NiAs is metallic, so its band gap is 0 eV.

SrCr2As2 is a metal, with no band gap.